BiFeWO₆ is characterized by a band gap of 2.35 eV. BiAgOS (Eg = 1.5 eV) is a semiconductor. CaV₂O₄ possesses a band gap of around 0.07 eV. Bi₂Fe₄O₉ has a 2.1 eV band gap. The band gap is 3.4 eV in Pb0.4Ca0.3Sr0.3MoO4, against 1.0 eV in Fe₂Mo₃O₈.